Forbidden gap
- V3Sn: 0 eV
- Cs2SnCl2.35Br3.65: 3.4 eV